{"formula": "YbAs (Fm-3m, film): Fraction of Yb replaced by Sc that shrinks the rock-salt YbAs lattice constant to match GaAs: the mismatch to GaAs falls from +0.8% in pure YbAs (positive means larger than GaAs) to under 0.05% at this Sc fraction", "source": "lab-measured", "value [Sc fraction x in ScxYb1-xAs]": 0.2}